Cd2Re2O7 is metallic, so its band gap is 0 eV.

Re has a band gap of 0 eV. It is a metal.

The band gap in ReSi1.75 amounts to about 0.15 eV.

E_g(ReSeS) = 1.39 eV.